Measured properties

Measurements on CuRh2O4 (I41/amd, reduced by quantum fluctuations, at 4 K, by neutron diffraction, on a powder, for Cu) yield an ordered moment of 0.56 μB. Measurements on USnRh (P-62m, for U) yield an ordered moment of 2.1 μB. Measurements on NaFe0.56Cu0.44As (Ibam, orthorhombic Fe/Cu stripe-ordered NaFeAs derivative, for Fe, 4 K) yield an ordered moment of 1.12 μB. Measurements on Sr2CoClO3 (P4/nmm, powder, for Co, 3 K) yield an ordered moment of 2.82 μB. By experiment, one obtains for Sr2MnGaO5.5 (P4/mmm, for Mn) an ordered moment of 2.1 μB. By experiment, one obtains for TbGa5Co (P4/mmm, powder, for Tb, 1.5 K) an ordered moment of 8.92 μB. Measurements on CaSr2Fe2O5Cu2Se2 (I4/mmm, for Fe, 5.6 K) yield an ordered moment of 3.376 μB. Measurements on Ni(OH)2 (P-3m1, powder, beta, brucite type, for Ni) yield an ordered moment of 2 μB. Measurements on TbNi2B2C (I4/mmm, for Tb) yield an ordered moment of 7.8 μB. By experiment, one obtains for Nd2PdSi3 (P6/mmm, AlB2-type hexagonal, Pd/Si disordered, for Nd, 1.7 K) an ordered moment of 1.97 μB. By experiment, one obtains for ZrMn6Ge6 (P6/mmm, powder, for Mn, 2 K) an ordered moment of 2.15 μB. By experiment, one obtains for MgCr2O4 (Fd-3m, spinel, for Cr) an ordered moment of 2.2 μB. Measurements on Mn2CoGa (F-43m, for Mn, 295 K) yield an ordered moment of -1.82 μB. Measurements on Na2PrO3 (C2/c, powder, monoclinic layered honeycomb, for Pr, 1.5 K) yield an ordered moment of 0.131 μB. By experiment, one obtains for FeAu3 (Fm-3m, for Au) an ordered moment of 0.1 μB. Measurements on Ca0.85La0.15Co1.89As2 (I4/mmm, doped, ThCr2Si2 type, for Co, 1.8 K) yield an ordered moment of 0.4 μB. By experiment, one obtains for Mn2Mo3O8 (P63mc, with the two Mn sites' moments constrained to be equal, at 2 K, by neutron diffraction, on a powder, for Mn) an ordered moment of 4.2 μB. Measurements on U2PN2 (P-3m1, for U, 4 K) yield an ordered moment of 1.7 μB. Measurements on LaCrO2.72N0.28 (Pnma, for Cr, 10 K) yield an ordered moment of 2.73 μB. Measurements on Mn3Ga0.95N0.94 (Pm-3m, for Mn, 6 K) yield an ordered moment of 2.68 μB. Measurements on Cu3Mo2O9 (P21/m, powder, monoclinic P2_1/m, for Cu, 1.6 K) yield an ordered moment of 0.5 μB. Measurements on BaFe2As1.77P0.23 (Fmmm, for Fe, 10 K) yield an ordered moment of 0.75 μB. By experiment, one obtains for InPdU (P-62m, at a low temperature, for U) an ordered moment of 1.5 μB. By experiment, one obtains for AlFe2B2 (Cmmm, powder, orthorhombic AlFe2B2 type, for Fe) an ordered moment of 1 μB.